CsB₃O₅
Band-gap energy: 7.42 eV

Cs₂NaInCl₆
Band-gap energy: 4.9 eV

CsCu₅S₃
Band-gap energy: 1.41 eV

Cs₂Cd₃Te₄
Band-gap energy: 2.45 eV

Cs₃Cu₂I₅
Band-gap energy: 3.8 eV

Cs₂FeAgCl₆
Band-gap energy: 1.55 eV